SrCdSnS4 is a semiconductor. Its band gap is around 2.05 eV. The valence and conduction bands of SrY2O4 are separated by 6.1 eV. SrZnSiSe4 has a wider band gap (1.93 eV) than Pr0.5Sr0.5MnO3 (0.3 eV). The band gap of SrTiO3 is about 3.2 eV. The accepted value for the band gap of SrGeO3 (Pm-3m) is 2.7 eV.